Cs2SnCl2.57Br3.43 has a 3.51 eV band gap.

How wide is the band gap in Cs3Sb1.86Bi0.14Cl9? It's 2.88 eV.